KCeSiS₄ ($E_g$ = 2.68 eV) is a semiconductor.

KHgSbSe₃ exhibits a bandgap of approximately 1.85 eV.

K₂CsSb is a semiconductor with a bandgap of 1.0 eV.

Another example is KCeSe₄, with a bandgap of around 1.59 eV.

Going from KHfCuS₃ to K₂Au₄CdS₄, the bandgap rises from 1.7 eV to 2.79 eV.